Laboratory data

| formula | value [1e-2 1/kbar], measured |
|---|---|
| MnSi (P213): Logarithmic pressure derivative of the low-temperature saturated moment per Mn, d ln(m)/dP, under hydrostatic pressure up to 5.2 kbar (negative: the moment falls on compression) | -1.15 |